Some typical values of the band gap are 1.66 eV for Tl0.9In0.9Sn0.1Se2, 1.4 eV for zinc indium telluride (ZnIn₂Te₄), 2.41 eV for HgGaInS₄, 1.35 eV for In₂Se₃ (R3m), 0 eV for In₃Ir, 2.09 eV for Ba3Sc0.5In1.5O5Cu2S2, 3.0 eV for Cs₂In₂Cl₆, 1.6 eV for In₄SnSe₄, 0.7 eV for In3As1.989P1.011 and 1.25 eV for indium(II) selenide.